Pb₂BO₃Br
Band gap: 3.33 eV

KZn₂BO₃Cl₂
Band gap: 6.39 eV

CePt₃B
Band gap: 0 eV

CrB
Band gap: 0 eV

B₆Si
Band gap: 0.5 eV

NbRuB
Band gap: 0 eV

RbBe₂BO₃F₂
Band gap: 8.18 eV

Ba₂Pt₉B₆
Band gap: 0 eV

CuBS₂
Band gap: 3.61 eV

NiB
Band gap: 0 eV